Zinc antimonate (ZnSb2O6) is known to have an energy gap of about 3.38 eV. Copper antimony diselenide (Eg = 1.1 eV) is a semiconductor.